Experimental results

According to lab measurements, C10H19NO6 (P1, 120 K) has a unit cell of 7.78 Å³ per atom.

According to lab measurements, Na2FeP2H2O6 (Pnma) has a unit cell of a = 12.169 Å, b = 5.441 Å, c = 9.164 Å, 11.67 Å³ per atom.

In the laboratory, H7C6NO2 (R-3, 90 K) shows a unit cell of a = 24.913 Å, c = 5.246 Å, 9.79 Å³ per atom.

In the laboratory, TbGe2Pt (Immm) shows a unit cell of a = 4.334 Å, b = 8.717 Å, c = 16.321 Å, 19.27 Å³ per atom.

According to lab measurements, NdAsO4 (P21/c) has a unit cell of b = 7.088 Å.

In the laboratory, C5H5N2 (P21212, 300 K) shows a unit cell of a = 7 Å, b = 16.853 Å, c = 3.899 Å, 9.58 Å³ per atom.

In the laboratory, KCO2 (Pbam) shows a unit cell of a = 6.116 Å, b = 10.912 Å, c = 3.44 Å, 14.35 Å³ per atom.

According to lab measurements, C30H20OS (P-1, 298 K) has a unit cell of 10.65 Å³ per atom.

In the laboratory, Yb2O2S (P-3m1, powder) shows a unit cell of c = 6.5 Å.

In the laboratory, SbP2AuF12 (P21/c) shows a unit cell of 18.64 Å³ per atom.

According to lab measurements, CaFe1.4Co0.6Ge2 (I4/mmm) has a unit cell of a = 4.007 Å, c = 10.52 Å.

According to lab measurements, Zr4Pt2N (Fd-3m, powder) has a unit cell of a = 12.43 Å.

In the laboratory, Na3Cu2SbO6 (C2/m) shows a unit cell of a = 5.676 Å, b = 8.866 Å, c = 5.838 Å.

In the laboratory, BaYCo2O5 (Pmma) shows a unit cell of a = 7.824 Å, b = 3.875 Å, c = 7.437 Å, 12.52 Å³ per atom.

In the laboratory, YMg2Cu9 (P63/mmc, powder, hexagonal, ordered CeNi3-derived, 300 K) shows a unit cell of a = 5 Å, c = 16.19 Å.

According to lab measurements, HoZn3P3 (P63/mmc, polycrystal, 295 K) has a unit cell of a = 3.979 Å, c = 19.765 Å.